Gadolinium orthoniobate (GdNbO4) has a 4.93 eV band gap. PbBiO2Cl has a band gap of 2.55 eV.